Measured properties

Experiments find that YbRh1.61Co0.39Si2 (I4/mmm) has a unit cell of a = 3.986 Å, c = 9.82 Å.
Experiments find that C20H14N2 (P-1, 293 K) has a unit cell of a = 5.75 Å, b = 8.853 Å, c = 13.142 Å.
Experiments find that Na2MnH4(SO5)2 (P21/c) has a unit cell of a = 5.824 Å, b = 12.999 Å, c = 5.497 Å.
Experiments find that CaGaSiH (P3m1) has a unit cell of a = 4.091 Å, c = 4.763 Å, 17.26 Å³ per atom.
Experiments find that Sr0.066Bi2Se2.95S0.05 (R-3m, 295 K) has a unit cell of a = 4.142 Å, c = 28.56 Å.
Experiment gives Cu3As0.7Sb0.3S4 (I-42m, 297 K) a unit cell of a = 5.315 Å, c = 10.536 Å.
Experiment gives SrHg2 (P6/mmm) a unit cell of a = 4.929 Å, c = 3.869 Å, 27.13 Å³ per atom.
Experiment gives TlCl2 (I41/a) a unit cell of a = 6.965 Å.